Laboratory data

formula, source, unit cell
NaAl(SiO3)2 (C2/c), measured, "a = 9.428 Å, b = 8.565 Å, c = 5.226 Å"
Pd0.45Au0.55 (Fm-3m), measured, a = 3.991 Å
Na2MgP4H12O18 (P21/m), measured, 10.46 Å³ per atom
"C9H9O (P-1, 173 K)", measured, 9.13 Å³ per atom
"LiFeBr4 (P21/c, powder)", measured, "a = 7.478 Å, b = 6.801 Å, c = 13.606 Å"
Bi2Te7Cl8 (P-1), measured, 30.56 Å³ per atom
"LiH6C6NO4 (P21/c, 130 K)", measured, 9.57 Å³ per atom
"NaCr(GeO3)2 (C2/c, 298 K)", measured, "a = 9.915 Å, b = 8.844 Å, c = 5.46 Å"
"C5H5N (P-1, 123 K)", measured, 9.45 Å³ per atom
Al0.75Y0.25N (P63mc), measured, a = 3.29 Å
Ba2CoUO6 (Fm-3m), measured, a = 8.374 Å
"C7H12ClF2NO4 (P21/c, 100 K)", measured, 9.96 Å³ per atom
PrH2 (Fm-3m), measured, "a = 5.491 Å, 13.80 Å³ per atom"
"Mg2SiO4 (Pnma, powder, 298 K)", measured, c = 4.755 Å
"Ba2GdSbO6 (Fm-3m, powder, 300 K)", measured, a = 8.48 Å
UO3 (P212121), measured, a = 5.224 Å
"NaYTe4O10 (P42/nbc, 298 K)", measured, "a = 8.934 Å, c = 13.485 Å, 16.82 Å³ per atom"
CuIn2Se3I (F-43m), measured, a = 5.801 Å
"CaBPO5 (P3221, powder)", measured, "a = 6.68 Å, c = 6.612 Å"
"In1.96Yb0.04O3 (Ia-3, doped, cubic bixbyite)", measured, a = 10.12 Å
"C20H12Br4Cl8Cu2N4 (C2/m, 170 K)", measured, "a = 15.384 Å, b = 14.316 Å, c = 7.889 Å"
Ir0.7Cu0.3O2 (P42/mnm), measured, "a = 4.502 Å, c = 3.143 Å"
"SrFe2As2Sn0.015 (I4/mmm, 295 K)", measured, "a = 3.926 Å, c = 12.42 Å"
"As4S4 (P21/c, powder, realgar (alpha-As4S4), monoclinic, 303 K)", measured, "a = 9.33 Å, b = 13.568 Å, c = 6.593 Å"